MoB₂ is a metal ($E_g$ = 0 eV).

Li₂B₄O₇ is characterized by a forbidden gap of around 10.1 eV.

B₂Ru₃Th has a forbidden gap of 0 eV. It is a metal.

B₆Th is a metal ($E_g$ = 0 eV).